Take the band gap of Cd0.45Mg0.55Se to be 2.82 eV.

$E_g$(thallium monoselenide) = 0.74 eV.